| Crystal | Band-gap energy (eV) |
|---|---|
| CdTm2S4 | 2.4 |
| thulium chromite | 3.29 |
| thulium monotelluride | 0.3 |
| ZnTm2S4 | 3.6 |